Band gap
- RbTb2CuSe4: 1.62 eV
- Al2Cu: 0 eV
- CaCuO2: 1.5 eV
- Cu6PS5Br: 2.2 eV
- Cu2CdSiS4: 2.45 eV
- cuprous thiocyanate: 3.5 eV
- CuBiS2: 1.65 eV
- copper(II) metaborate (CuB2O4): 4.0 eV
- Cu0.88Ag0.1InTe2: 0.96 eV
- UAgCu4: 0 eV